- CrGaSe3 (Pnma): unit cell (lab-measured) a = 10.118 Å, b = 3.735 Å, c = 12.392 Å, 23.41 Å³ per atom
- Ba2YRuO6 (Fm-3m, powder, 295 K): unit cell (lab-measured) a = 8.338 Å
- Mg0.8Cd0.2CO3 (R-3c): unit cell (lab-measured) a = 4.692 Å, c = 15.32 Å
- Cs2PdBr4 (C2/m, 295 K): unit cell (lab-measured) a = 23.484 Å, b = 11.462 Å, c = 7.556 Å